formula & method & value [dimensionless] \\
\hline
Mo3Os (Pm-3n): Bragg-Williams long-range order parameter S of Mo3Os after 10 h at 1800 °C and cooling, a measure of the frozen-in Os-on-Mo and Mo-on-Os antisite pairs (S = 1 means no antisites, S = 0 a random arrangement; 0.81 corresponds to Os on about 4.8% of the Mo sites) & experiment & 0.81 \\